MnAl6
Band gap: 0 eV

Mg0.375Mn0.625GeN2
Band gap: 2.7 eV

PrMnO3
Band gap: 1.0 eV

Ca3Mn2O7
Band gap: 1.29 eV